Laboratory data

| composition | value [at% In on the Lu site], measured |
|---|---|
| LuBO3 (R-3c): In content, In/(Lu+In), above which Lu1-xInxBO3 keeps the calcite structure up to at least 1550 °C instead of turning to the vaterite type (replacing Lu by In stabilises the calcite phase) | 20 |